Laboratory data

[measured] Sm2MnNiO6 (P21/c, polycrystal): Ferromagnetic Curie temperature of the Ni-Mn sublattice with 11.8% Ni/Mn antisite disorder (Ni on Mn sites paired with Mn on Ni sites, by neutron diffraction); down from 159.6 K at 3.8%: value = 156.6 K
[measured] GdCo5 (P6/mmm): Ferrimagnetic compensation temperature (Gd and Co/Ni sublattice moments cancel) of annealed GdCo2Ni3, with 60% of the Co replaced by Ni, in 12 kOe: value = 380 K
[measured] CoTa2O6 (P42/mnm, powder): Néel temperature, below which the Co spins order antiferromagnetically with propagation vectors (±1/4, 1/4, 1/4) and lie in the Co-O planes: value = 6.6 K
[measured] Ca(FeAs)2 (I4/mmm): Temperature of the coupled antiferromagnetic (spin-density-wave) and tetragonal-to-orthorhombic transition with 1.5% of the Fe in CaFe2As2 replaced by Ru, down from 163 K undoped: value = 139 K
[measured] Ca(FeAs)2 (I4/mmm): Temperature, on warming, of the first-order transition from collapsed tetragonal (short c axis) back to tetragonal with 6.5% of the Fe in CaFe2As2 replaced by Ru; it rises with Ru content: value = 175 K
[measured] Cr2Se3 (R-3, polycrystal): Antiferromagnetic ordering temperature, taken as the susceptibility maximum, of Cr-deficient Cr1.96Se3 (nominally 2% of Cr missing); one value is reported for it and for stoichiometric Cr2Se3, with no shift noted: value = 50 K
[measured] EuO (Fm-3m, film, 3 nm): Ferromagnetic Curie temperature of a 3 nm EuO film between Cu and Y layers (bulk EuO: 69 K): value = 58 K
[measured] Ti (Im-3m): Temperature of the structural transition of pure Ti from hcp (alpha, stable below) to bcc (beta, stable above) on warming, extrapolated to zero heating rate: value = 1168 K
[measured] La(MnGe)2 (I4/mmm): Approximate Neel temperature (antiferromagnetic (001) Mn planes) of LaMn1.5Fe0.5Ge2, with 25% of the Mn replaced by Fe, from the temperature dependence of the ordered moment: value = 385 K
[measured] V2O3 (R-3c): Transition temperature on cooling of stoichiometric V2O3 (no V vacancies, the reference for V2-yO3) from the corundum paramagnetic metal to the antiferromagnetic insulator; 175 K on warming: value = 160 K
[measured] InAs (F-43m, film): Ferromagnetic Curie temperature with 10% of In replaced by Fe and electron doping by Be: value = 40 K
[measured] SnPSe3 (P21/c): Ferroelectric Curie temperature (paraelectric P21/c to polar phase on cooling, second order) of SnPSe3 with 78% of the Se replaced by S; it rises with S content: value = 296.1 K
[measured] Mn2As2O7 (C2/m, powder): Curie-Weiss temperature of paramagnetic Mn2As2O7, a measure of the net exchange between Mn spins (negative means antiparallel spins are favoured): value = -28 K
[measured] Sb2Te (P-3m1, polycrystal): Ferromagnetic Curie temperature of Sb1.94Mn0.06Te (Mn replacing 3% of the Sb in Sb2Te): value = 3.6 K
[measured] TaSe2 (P-3m1): Superconducting ordering temperature (resistive onset) of 1T-TaSe1.4Te0.6, with 30% of the Se replaced by Te, the highest in the 1T-TaSe2-xTex series; zero resistance is reached at 1.6 K: value = 2.5 K
[measured] NaTaGeO5 (C2/c, powder): Ordering temperature of the titanite-type structural transition (ordered P21/c below, disordered C2/c above) with all Na replaced by Li, that is the x = 1 end member LiTaGeO5: value = 231 K